Reported measurements

| formula | pressure slope of the gap [meV/GPa], measured |
|---|---|
| SrCrO4 (P21/c, give or take 5, of the indirect edge, by optical absorption, on a single crystal) | 17 |
| EuS (Fm-3m, as a mean from 0 to 13.5 GPa, at room temperature, by optical absorption, on a pressed powder) | -89 |
| CrPbO4 (P21/c, by optical absorption, on a natural single crystal) | -46 |